trichromium silicide
Gap: 0 eV

YCo9Si4
Gap: 0 eV

SmPt3Si
Gap: 0 eV

CeNiSi2
Gap: 0 eV

UFe2Si2
Gap: 0 eV

Ce2SiS5
Gap: 2.34 eV